Band gap
- V2O3: 0.6 eV
- CsMg0.25W1.75O6: 3.5 eV
- K2V3O8: 0.5 eV
- AgSbO3 (ilmenite): 2.4 eV
- Ga1.4In0.6O3: 3.98 eV
- RbPb2Nb3O10: 2.6 eV